The forbidden gap of CeAl₃Ni₂ is 0 eV, as it is metallic.

For HoNi0.92Sb, E_g = 0.15 eV.